{"formula": "NaBH4 (P42/nmc, powder, 192.2 K): Entropy gained per mole of deuterated sodium borohydride (Na11BD4) on heating from the ordered tetragonal phase to the orientationally disordered cubic phase at 192.2 K (cubic minus tetragonal)", "source": "experimental", "value [J/(mol K)]": 4.41}